Band gap
- LuCo3B2: 0 eV
- Ir2Lu: 0 eV
- Cd(LuS2)2: 2.5 eV
- LuGa5Co: 0 eV
- Cs2NaLu0.995Ce0.005Br6: 6.46 eV
- magnesium germanide (Mg2Ge): 0.54 eV
- Cd0.56Mg0.44Se: 2.7 eV
- MgGa2Se4 (I-4): 2.96 eV
- caesium magnesium chloride: 8.5 eV
- MgTi2(PO5)2: 3.37 eV